Bandgap
- SiSe2: 2.4 eV
- LiAsSe2: 1.06 eV
- Rb4GeP4Se12: 2.0 eV
- RuSe2: 0.9 eV
- PdSe2: 0.4 eV
- Pr4Se3O4: 1.87 eV